Table 1. Bandgap of some solids
Material	Eg (eV)
ferrous chromite	2.5
YFe2Ge2	0
iron(III) niobate	2.05
LaFe4P12	0